The forbidden gap is 0 eV for Ti₄Co₂O, 0.34 eV for CoP₂, 0 eV for YbIn₅Co, 0 eV for La(CoB)₂, 0 eV for Co₄Sc₅Si₁₀, 0 eV for UCo₂Zn₂₀, 3.22 eV for CoTa₂O₆, 0.35 eV for CoAs₂, 1.8 eV for Co₂O₃ and 0 eV for PdCoO₂.